LiMgP0.83V0.17O4 is a wide-gap material. Its band gap is about 3.9 eV. LiMgBi has a band gap of 0.4 eV. Magnesium metal (Mg) is a metallic conductor, and has no band gap. What is the band gap of MgZn? It has none, as it is a metal.